K2S (Fm-3m) was studied experimentally, and its unit cell equals a = 7.391 Å, 33.65 Å³ per atom. Tl2BiP2S7 (C2/c, 175 K) was studied experimentally, and its unit cell equals 25.30 Å³ per atom. As measured, Hg3Se2Cl2 (I213) is found to have a unit cell of a = 9.06 Å, 26.56 Å³ per atom. H5C5SNO (Pca21, 293 K) was studied experimentally, and its unit cell equals a = 11.588 Å, b = 13.724 Å, c = 7.522 Å, 11.50 Å³ per atom. CsInSn2S6 (R-3m, layered SnS2-derived, trigonal, hexagonal setting, 293 K) was studied experimentally, and its unit cell equals a = 3.69 Å. Eu2AgSi3 (Fddd) was studied experimentally, and its unit cell equals a = 8.42 Å, c = 17.864 Å. Sr2PdO3 (Immm, powder, orthorhombic Sr2CuO3 type, 295 K) was studied experimentally, and its unit cell equals a = 3.978 Å, b = 3.531 Å, c = 12.824 Å. SmHBr (P4/nmm, powder) was studied experimentally, and its unit cell equals a = 4.204 Å. Co2Ti0.2V0.8Al (Fm-3m) was studied experimentally, and its unit cell equals a = 5.784 Å. As measured, PrZnPO (R-3m) is found to have a unit cell of a = 3.986 Å, c = 31.054 Å. As measured, C6H16I2N2Pd (C2/c, 100 K) is found to have a unit cell of a = 7.927 Å, b = 14.691 Å, c = 10.531 Å. As measured, EuAl4 (I4/mmm, 188 K) is found to have a unit cell of a = 4.411 Å, c = 11.204 Å. As measured, K2IrCl6 (Fm-3m, 200 K) is found to have a unit cell of a = 9.725 Å. CuFeO2 (R-3m, 3-layer polytype, powder) was studied experimentally, and its unit cell equals a = 3.04 Å, c = 17.17 Å. As measured, PbHfO3 (Pbam, film, 75 nm) is found to have a unit cell of a = 5.88 Å, b = 11.63 Å. As measured, Ni12P5 (I4/m) is found to have a unit cell of a = 8.646 Å, c = 5.07 Å, 11.15 Å³ per atom. As measured, YB4 (P4/mbm) is found to have a unit cell of a = 7.111 Å, c = 4.017 Å. As measured, CsCSN (Pnma) is found to have a unit cell of a = 7.978 Å, b = 6.332 Å, c = 8.332 Å. As measured, TbRhIn5 (P4/mmm, powder, tetragonal HoCoGa5-type, 300 K) is found to have a unit cell of a = 4.598 Å, c = 7.417 Å. MnHC5O5 (C2/c) was studied experimentally, and its unit cell equals 15.38 Å³ per atom. Si2W (I4/mmm) was studied experimentally, and its unit cell equals a = 3.214 Å, c = 7.83 Å, 13.48 Å³ per atom. Na3Ca3GaP4 (P63mc, 200 K) was studied experimentally, and its unit cell equals a = 9.174 Å, c = 7.035 Å, 23.31 Å³ per atom. Hf2TeB (P63/mmc) was studied experimentally, and its unit cell equals c = 13.126 Å. Mn3V2O8 (Cmce, 153 K) was studied experimentally, and its unit cell equals a = 6.247 Å, b = 11.728 Å, c = 8.491 Å, 11.96 Å³ per atom. Gd2S2O (P21/c, 293 K) was studied experimentally, and its unit cell equals 19.89 Å³ per atom. ErCoO3 (Pnma) was studied experimentally, and its unit cell equals a = 5.419 Å, b = 7.352 Å, c = 5.121 Å, 10.20 Å³ per atom. As measured, EuC6N9 (Cmcm) is found to have a unit cell of a = 7.767 Å, b = 11.351 Å, c = 10.137 Å, 13.96 Å³ per atom. Cs5V5FeCl6O13 (P4/nmm, 293 K) was studied experimentally, and its unit cell equals a = 10.943 Å, c = 10.535 Å, 21.03 Å³ per atom. As measured, Tb2Pd2Pb (P4/mbm) is found to have a unit cell of a = 7.75 Å, c = 3.688 Å, 22.15 Å³ per atom. Zr0.82Y0.18O1.91 (Fm-3m, cubic fluorite, 300 K) was studied experimentally, and its unit cell equals a = 5.151 Å. As measured, C10H22Cl2CuN2 (C2, 300 K) is found to have a unit cell of 8.95 Å³ per atom. Nb(FeGe)6 (P6/mmm, powder, 300 K) was studied experimentally, and its unit cell equals a = 5.013 Å, c = 8.019 Å.